Laboratory data

- RuO2 (P42/mnm, in the basal plane, for light polarised along a, at 10 K and at room temperature, from optical reflectivity, on a single crystal): plasma energy (measured) 3.16 eV
- V5Si3 (I4/mcm): plasma energy (measured) 2.9 eV
- EuB6 (Pm-3m, 6 K): plasma energy (measured) 0.606 eV
- HfN (Fm-3m, film, 295 K): plasma energy (measured) 7.3 eV
- KFe2As2 (I4/mmm, in the basal plane, 300 K): plasma energy (measured) 1.96 eV
- Au2Pb (Fd-3m, a mean that includes the distorted phases below 97 K, from 9 to 300 K, by optical reflectivity, on a single crystal): plasma energy (measured) 3.9 eV
- Pb (Fm-3m, from a Drude fit to permittivity): plasma energy (measured) 7.36 eV
- TaSe2 (P63/mmc, along c, from the spectral weight below 2,000 cm⁻¹, by infrared reflectivity, on a single crystal): plasma energy (measured) 0.746 eV
- LaFePO (P4/nmm, in the basal plane): plasma energy (measured) 1.85 eV
- MnSi (P213, from 10 to 300 K, by infrared reflectance and ellipsometry, on a single crystal): plasma energy (measured) 2.32 eV
- CaFe2As2 (Fmmm, in the basal plane, 5 K): plasma energy (measured) 0.873 eV
- PdCoO2 (R-3m, in the basal plane): plasma energy (measured) 4.09 eV
- Ag (Fm-3m): plasma energy (measured) 8.9 eV
- Al (Fm-3m): plasma energy (measured) 12.3 eV
- LuB12 (Fm-3m): plasma energy (measured) 4.9 eV
- Ti (P63/mmc): plasma energy (measured) 2.52 eV